InAs (F-43m) was studied experimentally, and its Knoop hardness equals 4.22 GPa. As measured, BN (P63mc) is found to have a Knoop hardness of 33.3 GPa. InI (Cmcm) was studied experimentally, and its Knoop hardness equals 0.265 GPa. KBr (Fm-3m) was studied experimentally, and its Knoop hardness equals 0.0588 GPa. As measured, Si3N4 (P31c, (0001) face, load 0.98 N) is found to have a Knoop hardness of 25.7 GPa. As measured, Si3N4 (P31c, (10-10) face, load 0.98 N) is found to have a Knoop hardness of 30.9 GPa. La3Ga5SiO14 (P321, (01-10) face, load 0.49 N) was studied experimentally, and its Knoop hardness equals 7.65 GPa. As measured, CaCO3 (Pnma, (100) face, load 1.96 N) is found to have a Knoop hardness of 3.37 GPa. LiF (Fm-3m, load 4.9 N) was studied experimentally, and its Knoop hardness equals 0.972 GPa.